LiPd₂Ge is a metal (E_g = 0 eV).

Li₄CdGe₂S₇ possesses a band gap of 3.6 eV.